ScCuS2's band gap is around 2.05 eV.

With a band gap of approximately 1.0 eV, Cu3AsS3 is a semiconductor.